Reported measurements

Q: What band gap has been measured for Sn0.951Sb0.049O2 (P42/mnm, film, 3.1 nm, (101) face, XPS valence-band edge)?
A: 3.77 eV.

Task: give the experimental result for Cu2FeSnSe4 (I-42m, nanostructure, UV-vis absorption).
Answer: band gap 1.16 eV

Q: What band gap has been measured for Ru2Si3 (Pbcn, film, 100 nm, resistivity from room temperature to 900 K)?
A: 0.9 eV.

Task: give the experimental result for Ga2O3 (C2/m, beta, monoclinic, optical transmission).
Answer: band gap 4.71 eV

Task: give the experimental result for Sn0.93Cu0.07O2 (P42/mnm, film, optical transmission).
Answer: band gap 3.9 eV

Task: give the experimental result for WO3 (P6/mmm, nanostructure, UV-vis diffuse reflectance).
Answer: band gap 2.81 eV

Task: give the experimental result for InAs0.95Sb0.05 (F-43m, zinc blende, Fourier-transform photoluminescence, 300 K).
Answer: band gap 0.32 eV

Q: What band gap has been measured for LiInS2 (Pna21, orthorhombic wurtzite-type (beta-NaFeO2 type), optical absorption edge, 300 K)?
A: 3.57 eV.

Task: give the experimental result for ZnIn2S4 (P63mc, nanostructure, hexagonal, UV-vis diffuse reflectance).
Answer: band gap 2.35 eV

Task: give the experimental result for Te0.2Se0.8 (P3121, film, transmittance and reflectance).
Answer: band gap 1.53 eV

Q: What band gap has been measured for Zn5CdSe6 (F-43m, free-exciton photoluminescence, 295 K)?
A: 2.43 eV.

Task: give the experimental result for VO2 (P21/c, film, monoclinic insulating (M1), spectroscopic ellipsometry, 296 K).
Answer: band gap 0.58 eV

Q: What band gap has been measured for EuGa2Te4 (Imma, powder, diffuse reflectance, 295 K)?
A: 1.1 eV.

Q: What band gap has been measured for Y3Al5O12 (Ia-3d)?
A: 8.0 eV.

Q: What band gap has been measured for SnS0.1Se0.9 (Pnma, orthorhombic layered, diffuse reflectance UV-Vis spectroscopy)?
A: 0.86 eV.

Task: give the experimental result for NiO (Fm-3m, film, rock salt, optical absorption).
Answer: band gap 3.79 eV

Task: give the experimental result for TiO2 (P42/mnm, film, rutile, UV-vis absorption).
Answer: band gap 3.08 eV

Q: What band gap has been measured for WSe2 (P63/mmc, monolayer, single-layer, scanning tunnelling spectroscopy, 77 K)?
A: 2.02 eV.

Task: give the experimental result for RuAs2 (Pnnm, powder, optical reflectance, 300 K).
Answer: band gap 0.8 eV

Task: give the experimental result for HfS2 (P-3m1, 1T, CdI2-type, optical absorption, 300 K).
Answer: band gap 1.99 eV

Q: What band gap has been measured for CuGaS2 (I-42d, film, UV-vis absorption edge)?
A: 2.38 eV.

Q: What band gap has been measured for RuSi (P213, electrical transport)?
A: 0.26 eV.

Q: What band gap has been measured for GeS0.15Se0.85 (Pnma, room-temperature absorption)?
A: 1.21 eV.

Q: What band gap has been measured for SnS0.77Se0.23 (Pnma, diffuse reflectance)?
A: 1.01 eV.